Bi4Ti3O12 has a wider bandgap (3.1 eV) than PbBi0.4Sb1.6Te4 (0.16 eV).

Bi2InNbO7 is characterized by a bandgap of 2.7 eV.

BaBi4Ti4O15 is a wide-gap material with a bandgap of 3.3 eV.

For BiCuSO, the bandgap is approximately 1.07 eV.

BiCuTeO's bandgap is 0.4 eV.

La4Bi3 has no bandgap: it is a metal.

For BaPb0.75Bi0.25O3, the bandgap is zero.

GdPdBi is a narrow-gap material. Its bandgap is 0.08 eV.

BiMnVO5 is a semiconductor. Its bandgap is 1.8 eV.